Band gap
- Sr₂Co(BO₃)₂: 3.5 eV
- Ba₂LaBiO₆: 1.6 eV
- Na₂BaSnS₄: 3.27 eV
- Ba₃Sc₂Cu₂S₂O₅: 3.27 eV
- BaHgSnS₄: 2.77 eV
- Ba₃ScInO₅Cu₂S₂: 2.41 eV
- BaHf0.54Zr0.46S3: 1.94 eV
- BaSe: 3.7 eV
- Ag₂BaSnS₄: 1.88 eV
- BaSnO₃: 3.1 eV